Measured properties

- NbSi2 (P6422): Solubility limit of Ti replacing Nb in C40 NbSi2 at 1000 degC, as the lower end of the measured bracket (the limit lies between 76% and 79.5% Ti on the metal site): value (lab-measured) 76 % of metal sites
- TiSi2 (Fddd, 1273 K): Solubility limit of Nb on the Ti site of C54 TiSi2 at 1000 °C: lower end of the measured bracket, the limit lying between 10% and 16% of the metal sites (TiSi2-NbSi2 pseudobinary): value (lab-measured) 10 % of metal sites